Hg4BiSe2Cl5 is a semiconductor with an energy gap of 2.53 eV. The accepted value for the energy gap of BaHgSe2 is 1.56 eV. LaMo6Se8 has no energy gap: it is a metal. What is the energy gap of SnS1.4Se0.6? It is approximately 1.65 eV.